{"formula": "TiPd (Pmma): Average change in the B2 to B19 martensite start temperature of TiPd per at.% Co (of all atoms) put in place of Pd, from 0 to 4 at.%; negative means Co lowers it", "source": "measured", "value [degC per at.% Co]": -18}